Experiment gives BrGdO (P4/nmm) a Ce3+ absorption energy of 3.34 eV.

Experiments find that LiO4SiY (P21/c) has a Ce3+ absorption energy of 3.55 eV.

Experiments find that LaP3O9 (C2221) has a Ce3+ absorption energy of 4.28 eV.

Experiment gives YPO4 (I41/amd) a Ce3+ absorption energy of 3.85 eV.